Some typical values of the band gap are 2.29 eV for CuSm3GeS7 and 2.24 eV for SrScCuS3.